The band gap is 2.0 eV for Ni(CN)2, 3.25 eV for C14H8S2, 3.0 eV for SiC (α), 0 eV for Nb2InC, 2.49 eV for C7H8N2O2, 2.55 eV for K2PdC2, 0 eV for PrNi2B2C, 2.28 eV for CuH3C4IN, 0 eV for ThNi2B2C and 5.1 eV for C4H10N2O4.